The bandgap is 0 eV for NbSe3, 0 eV for Pd2Se, 1.4 eV for CdSe0.4Te0.6, 1.1 eV for AgIn5Se8, 1.71 eV for Tl2CdGeSe4 and 1.62 eV for RbTb2CuSe4.